Nb₂Be₁₇ is a metal, with no band gap.

With a band gap of around 1.61 eV, Cd0.97Be0.03Te is a semiconductor.